The gap of ZnTm2S4 is around 3.6 eV. TlPb2Br3I2 is known to have a gap of around 2.53 eV. The gap of Tl3Y is 0 eV, as it is metallic. The gap of thallium is 0 eV, as it is metallic. Tl2SnTe5 is characterized by a gap of 0.25 eV. The accepted value for the gap of TlGaSn2Se6 is approximately 1.86 eV. Dithallium tritelluride is characterized by a gap of 0.7 eV. The gap of TlS2 (1.4 eV) is narrower than that of Tl0.8In0.8Sn0.2Se2 (1.79 eV). Take the gap of thallium(I) chloride to be approximately 3.2 eV.